{"formula": "Rh3Bi14 (Fddd, orthorhombic Fddd, calorimetric)", "source": "experimental", "Debye temperature [K]": 113.9}
{"formula": "NpIr (P21, monoclinic, UIr type, calorimetric)", "source": "experimental", "Debye temperature [K]": 145.7}
{"formula": "HfRhGe (P-62m, calorimetric)", "source": "experimental", "Debye temperature [K]": 310}
{"formula": "CaB2Si2O8 (Pnma, elastic)", "source": "experimental", "Debye temperature [K]": 723}
{"formula": "Zr2Ir (I4/mcm, calorimetric)", "source": "experimental", "Debye temperature [K]": 200}
{"formula": "Na2Ga6Te10 (R32, from the speeds of sound, on a polycrystal)", "source": "experimental", "Debye temperature [K]": 169}
{"formula": "CaSb2 (P21/m, monoclinic, calorimetric)", "source": "experimental", "Debye temperature [K]": 231.3}
{"formula": "CeIr3 (R-3m, rhombohedral PuNi3-type, calorimetric)", "source": "experimental", "Debye temperature [K]": 162}
{"formula": "Ba0.92Ni4Sb6.7Sn5.3 (Im-3, 99% dense, elastic)", "source": "experimental", "Debye temperature [K]": 270}
{"formula": "NbReSi (P-62m, hexagonal ZrNiAl-type, calorimetric)", "source": "experimental", "Debye temperature [K]": 331}
{"formula": "BiPt (P63/mmc, from the low-temperature heat capacity, on a single crystal)", "source": "experimental", "Debye temperature [K]": 158}
{"formula": "GaAs (F-43m, calorimetric)", "source": "experimental", "Debye temperature [K]": 345}
{"formula": "Cr2HgS4 (Fd-3m, calorimetric)", "source": "experimental", "Debye temperature [K]": 240}
{"formula": "Ag2Pd3S (P4132, calorimetric)", "source": "experimental", "Debye temperature [K]": 230}
{"formula": "AgCuVO4 (Pnma, powder, orthorhombic, calorimetric)", "source": "experimental", "Debye temperature [K]": 342}
{"formula": "Li0.3TaS2 (P63/mmc, doped, 2H, Li intercalated, calorimetric)", "source": "experimental", "Debye temperature [K]": 221}
{"formula": "SrPtAs (P63/mmc, calorimetric)", "source": "experimental", "Debye temperature [K]": 208}
{"formula": "Y (P63/mmc)", "source": "experimental", "Debye temperature [K]": 248}
{"formula": "SrPt4Ge12 (Im-3, polycrystal, calorimetric)", "source": "experimental", "Debye temperature [K]": 198}
{"formula": "Mo4Ga20Sb (I4/m, powder, tetragonal Mo4Ga21 type, calorimetric)", "source": "experimental", "Debye temperature [K]": 287}
{"formula": "LaPt4Ge12 (Im-3, polycrystal, calorimetric)", "source": "experimental", "Debye temperature [K]": 209}
{"formula": "Rb2Pd3Se4 (Fddd, orthorhombic Fddd, layered kagome, calorimetric)", "source": "experimental", "Debye temperature [K]": 143}
{"formula": "Hg (R-3m)", "source": "experimental", "Debye temperature [K]": 72}
{"formula": "RuSb (Pnma, calorimetric)", "source": "experimental", "Debye temperature [K]": 212}